| Crystal | Gap (eV) |
|---|---|
| Ba2Bi3 | 0 |
| BiOIO3 | 3.2 |
| AgBiTe2 | 0.3 |
| CeV2BiO8 | 1.69 |
| Bi3SbO7 | 2.71 |
| Bi2Pd | 0 |
| BaZr0.9999Bi0.0001O3 | 4.9 |
| GeBi4Te7 | 0.21 |
| Bi2Te2.1Se0.9 | 0.33 |
| Bi2FeCrO6 | 1.5 |